Another example is Na2Zn2S3, with a forbidden gap of approximately 3.6 eV.

The forbidden gap is 3.83 eV in NaTePO5, against 2.23 eV in NaAsS2.

Another example is NaSbTe2, with a forbidden gap of around 0.47 eV.

NaAg2 is metallic, so its forbidden gap is 0 eV.

Na2SrGeS4 (E_g = 3.8 eV) is a wide-gap material.